Bismuth tetratitanate (Bi2Ti4O11) has a band gap of 3.24 eV. LiNb0.55Ta0.45O3 is a wide-gap material with a band gap of about 3.97 eV. La3TaO7's band gap is 4.6 eV. For CsOs2O6, the band gap is zero. The valence and conduction bands of BaAlBO3F2 are separated by 7.52 eV. Zinc metastannate is a wide-gap material whose band gap is 3.5 eV. It takes about 2.24 eV to lift an electron across the band gap of Bi4Cl3IO4. With a band gap of about 5.33 eV, Zn2BHO4 is an insulator. Consider (Al0.17Ga0.83)2O3, which has a band gap of 4.98 eV. The accepted value for the band gap of Cu3LiSn2O6 is approximately 2.2 eV.